Consider Ba2PbO4, which has a forbidden gap of 1.7 eV.

The valence and conduction bands of BaGeOS2 are separated by about 4.43 eV.

Ba2ScSbO6 is a wide-gap material with a forbidden gap of around 4.2 eV.

BaMn2As2 and Ba3(VO4)2 have forbidden gaps of 0.86 and 3.8 eV, respectively.

Ba5(BO3)3F is known to have a forbidden gap of 5.3 eV.